How wide is the bandgap in Pb₃Nb₄O₁₃? It's around 2.95 eV.

Eg(CeNbO₄) = 3.25 eV.